Ba2YTaO6 possesses a band gap of around 4.6 eV. Gd3Sc2Ga3O12 is an insulator with a band gap of around 6.4 eV. The band gap of NiWO4 (2.97 eV) is narrower than that of BaTi4O9 (3.7 eV).